Co₉S₈ has a bandgap of 0 eV. It is a metal.

For Hf₃SeS₅, the bandgap is around 1.73 eV.

The conduction band of Sr(RuO₃)₂ lies 0.4 eV above its valence band.

RuB₂ is a metal (E_g = 0 eV).

Nb₂Ru₃ is a metallic conductor, and has no bandgap.

YRuO₃ is a narrow-gap material whose bandgap is 0.07 eV.